Experimental results

## TaFe1.968V0.032 (P63/mmc)
Lab-measured results
unit cell: a = 4.829 Å, c = 7.88 Å

## Nd2NiIrO6 (P21/c, powder, monoclinic ordered double perovskite, P21/n setting, 1.5 K)
Lab-measured results
unit cell: a = 5.437 Å, b = 5.676 Å, c = 7.758 Å